Experimental results

In the laboratory, SrSi6N8 (Imm2, powder, diffuse reflectance edge) shows a band gap of 3.6 eV.